Experimental results

Q: What unit cell has been measured for YHTe (P-6m2)?
A: c = 4.155 Å.

Task: give the experimental result for PrPt (Cmcm, polycrystal).
Answer: unit cell b = 10.899 Å

Task: give the experimental result for Mn0.145TiSe2 (P-3m1, doped, 1T, Mn-intercalated).
Answer: unit cell a = 3.577 Å, c = 6.165 Å

Task: give the experimental result for BaCrF5 (P212121).
Answer: unit cell b = 5.707 Å

Task: give the experimental result for Nb3Tl2Br9 (C2/m).
Answer: unit cell 28.82 Å³ per atom

Task: give the experimental result for YbSb2O4Cl (P4212).
Answer: unit cell c = 8.78 Å

Q: What unit cell has been measured for Nd2Co2SiC (Immm, 296 K)?
A: a = 3.978 Å, b = 6.094 Å, c = 8.903 Å, 17.99 Å³ per atom.

Q: What unit cell has been measured for C12H20FeKN8O2 (Cc, 298 K)?
A: 11.03 Å³ per atom.

Task: give the experimental result for AlWO4 (C2/m).
Answer: unit cell 9.78 Å³ per atom

Q: What unit cell has been measured for CsTe2O6 (R-3m, powder, 298 K)?
A: a = 7.279 Å, c = 18.3 Å.

Task: give the experimental result for NH5PbC6O7S (P-1, 295 K).
Answer: unit cell 11.38 Å³ per atom

Q: What unit cell has been measured for CsFe2As2 (I4/mmm, tetragonal ThCr2Si2 type, 300 K)?
A: a = 3.902 Å, c = 15.14 Å.

Task: give the experimental result for CoHO2 (R-3m, 3-layer polytype, powder).
Answer: unit cell a = 2.853 Å, c = 13.137 Å

Task: give the experimental result for ZrTi (P63/mmc).
Answer: unit cell a = 3.11 Å, c = 4.901 Å

Q: What unit cell has been measured for ScNi2B2C (I4/mmm, powder)?
A: a = 3.37 Å, c = 10.703 Å.

Task: give the experimental result for Pu2SO2 (P-3m1).
Answer: unit cell a = 3.927 Å, c = 6.789 Å, 18.13 Å³ per atom

Q: What unit cell has been measured for V0.9Ti0.1O2 (P21/c)?
A: a = 5.791 Å, b = 4.532 Å, c = 5.375 Å.

Task: give the experimental result for CdH3C2SN3Cl2 (P21/c, 297 K).
Answer: unit cell 14.77 Å³ per atom

Q: What unit cell has been measured for BaTiO3 (P4mm, powder, tetragonal perovskite, 300 K)?
A: a = 3.994 Å.

Task: give the experimental result for Cu4Bi4S9 (Pnma).
Answer: unit cell a = 32.05 Å, b = 3.951 Å, c = 11.589 Å, 21.58 Å³ per atom

Q: What unit cell has been measured for Cs2MoS4 (Pnma)?
A: a = 10.048 Å, b = 7.246 Å, c = 12.783 Å, 33.24 Å³ per atom.

Q: What unit cell has been measured for ScRu1.96Si2.04 (Pbcm)?
A: a = 7.616 Å, b = 7.307 Å, c = 5.211 Å.

Task: give the experimental result for Fe3AgH6S2O14 (R-3m, 183 K).
Answer: unit cell a = 7.33 Å, c = 16.497 Å, 9.84 Å³ per atom

Task: give the experimental result for Ca0.98Cu0.02TiO3 (Pnma, 295 K).
Answer: unit cell a = 5.438 Å

Task: give the experimental result for Mo4H8N2O13 (P-1, 295 K).
Answer: unit cell 10.98 Å³ per atom

Task: give the experimental result for C4H10Cl4WO2 (Cc, 100 K).
Answer: unit cell a = 8.077 Å, b = 11.309 Å, c = 11.741 Å

Task: give the experimental result for InAs0.4P0.6 (F-43m, in the basal plane).
Answer: unit cell a = 5.942 Å

Q: What unit cell has been measured for Li2Pd (P6/mmm)?
A: a = 4.222 Å, c = 2.724 Å, 14.02 Å³ per atom.

Q: What unit cell has been measured for BaAu2F8 (I-4)?
A: a = 9.788 Å, c = 7.6 Å, 16.55 Å³ per atom.

Task: give the experimental result for C5H5CuIN2 (P-1, 200 K).
Answer: unit cell 12.04 Å³ per atom

Task: give the experimental result for TaSSe (P-3m1).
Answer: unit cell a = 3.417 Å, c = 6.147 Å

Q: What unit cell has been measured for AsH9C6O6 (R3c)?
A: a = 13.203 Å, c = 9.639 Å, 11.02 Å³ per atom.